InTlSnS4
Gap: 1.8 eV

Cu2BaSnSe2S2
Gap: 1.63 eV

Na2CuSbS3
Gap: 1.8 eV

BeS
Gap: 5.5 eV

Sn3Se5S
Gap: 1.41 eV

BaCoSO
Gap: 1.3 eV